| Compound | E_g (eV) |
|---|---|
| Cs3AuP2Se8 | 2.24 |
| Rb2Au2I6 | 1.11 |
| CeAuAl3 | 0 |
| Cs2Au2I6 | 1.31 |
| AuSn | 0 |
| Ce3Sb4Au3 | 0.07 |
| USnAu | 0 |
| AuSb2 | 0 |
| CaLiAu | 0 |
| AuTl | 0 |